The conduction band of Lu₂S₃ lies 3.18 eV above its valence band.

Li₂CoSnS₄ possesses a band gap of approximately 2.42 eV.

For LiEuAsS₃, Eg = 2.0 eV.

How wide is the band gap in LiGaTe₂? It's 2.31 eV.

Consider LiF, which has a band gap of 13.7 eV.

The conduction band of Li₂SrSnS₄ lies approximately 3.1 eV above its valence band.

What is the band gap of LiGa₂Rh? It has none, as it is a metal.

How wide is the band gap in LiZnAs? It's 1.51 eV.

The conduction band of Li₂MnSnSe₄ lies about 2.03 eV above its valence band.

Consider Li₃Ge₃Se₆, which has a band gap of 2.08 eV.